Energy gap
- Cu2MgSn3S8: 1.65 eV
- Co9S8: 0 eV
- Sr3Sc2Cu2S2O5: 3.14 eV
- Tl3NbS4: 2.58 eV
- SnS0.1Se0.9: 0.86 eV
- BaCu2S2: 2.3 eV
- Tl3PS4: 2.2 eV
- NbS2Cl2: 1.89 eV
- LaGaS2O: 3.0 eV
- Cd2Hg2Br2S2: 2.41 eV